Experiment gives W (Im-3m, polycrystal, load 9.8 N, 300 K) a Vickers hardness of 3.5 GPa.
Experiment gives Cu2.00Ag0.01Hg0.82Cd0.01Zn0.21Sn0.92Ge0.04As0.03Sb0.01S3.94Se0.01 (I-42m, load 0.294 N) a Vickers hardness of 2.6 GPa.
Experiment gives NiAs (P63/mmc, load 0.98 N) a Vickers hardness of 3.6 GPa.
Experiment gives Bi2Te2.7Se0.3I0.006 (R-3m, 99.12% dense, load 49.03 N) a Vickers hardness of 0.98 GPa.
Experiment gives Ag3SbS3 (R3c, load 0.196 N) a Vickers hardness of 1.3 GPa.
Experiment gives Sc2IrPd5B (Fm-3m) a Vickers hardness of 5.9 GPa.
Experiments find that YbMg2Bi2 (P-3m1, polycrystal, 95% dense, load 1.961 N) has a Vickers hardness of 2.1 GPa.
Experiments find that Cu3VS4 (P-43m, load 0.98 N) has a Vickers hardness of 1.3 GPa.
Experiment gives Pt0.922Co0.078 (Fm-3m, load 9.81 N) a Vickers hardness of 1 GPa.
Experiment gives CrN (Fm-3m) a Vickers hardness of 11 GPa.
Experiments find that Pt0.899Ir0.101 (Fm-3m, load 9.81 N) has a Vickers hardness of 1.2 GPa.
Experiments find that TiB2 (P6/mmm) has a Vickers hardness of 25 GPa.
Experiment gives Ag1.99Cu0.01Zn0.88Fe0.12SnS4 (I-4, load 0.245 N) a Vickers hardness of 2.1 GPa.